Experimental results

## AlV2C (P63/mmc): Resistance of the V2AlC unit-cell volume to quasi-hydrostatic pressure, as the zero-pressure bulk modulus K0 = -V dP/dV (+/- 3 GPa) from compression to about 50 GPa; positive means the cell shrinks as pressure rises. The c axis contracts more than the a axis, and no phase transformation occurs
Lab-measured results
value: 201 GPa

## ZnO (Fm-3m, powder, 300 K): Zero-pressure bulk modulus of wurtzite (B4) ZnO at 27 °C; lower than the 197 GPa measured for rocksalt (B1) ZnO in the same study
Lab-measured results
value: 128.4 GPa

## CeTiGe3 (P63/mmc, hexagonal perovskite BaNiO3-type): p2, suppression of magnetic phase MP2, low temperature limit
Lab-measured results
value: 5.3 GPa

## Li2S (Fm-3m): Pressure above which Li2S takes the hexagonal Ni2In-type (P63/mmc) structure on compression, reached reversibly from cubic Fm-3m by way of the intermediate Pnma phase
Lab-measured results
value: 30 GPa